For Na(FeSb3)4, the gap is zero.

NaBiO3's gap is about 2.6 eV.

Take the gap of Na6Si3S8O to be 3.57 eV.

How wide is the gap in Na8Eu2(Ge2S6)2? It's 2.15 eV.